Cesium titanium(IV) iodide (Cs2TiI6) has a 1.02 eV band gap.

For Cs2Cd3Te4, the band gap is 2.45 eV.

The conduction band of Cs2Sn2S6 lies about 2.44 eV above its valence band.

Cs2SnCl2.97Br3.03 has a band gap of approximately 3.59 eV.

Cs2Sn0.25Ti0.75Br6 (E_g = 1.81 eV) is a semiconductor.

The valence and conduction bands of CsAu(IO3)4 are separated by 2.6 eV.